Forbidden gap
- BaNb₂O₆: 3.77 eV
- Ba₂YNbO₆: 3.8 eV
- CsLa₂Ti₂NbO₁₀: 3.85 eV
- NbRuSi: 0 eV
- FeNbO₄: 2.05 eV
- NbS₂Cl₂: 1.89 eV
- Nb₃Se₁₂I: 0.2 eV
- Nb₂SC: 0 eV
- Sr₂GaNbO₆: 3.8 eV
- Nb₆Sn₅: 0 eV